The conduction band of RuS1.96 lies about 1.38 eV above its valence band.

Another example is GeS0.39Se0.61, with a forbidden gap of 1.33 eV.

The valence and conduction bands of Tl2GeS3 are separated by 2.3 eV.

What is the forbidden gap of La(OH)SO4? It is 5.18 eV.

$E_g$(Dy4GaSbS9) = 2.58 eV.

Bi2Te1.6S1.4 is known to have a forbidden gap of 0.2 eV.

The accepted value for the forbidden gap of BiSI is about 1.63 eV.

BaSr2Sc2Cu2S2O5 possesses a forbidden gap of 3.21 eV.

The conduction band of BaCeCuS3 lies 1.8 eV above its valence band.

For CrSBr, $E_g$ = 1.5 eV.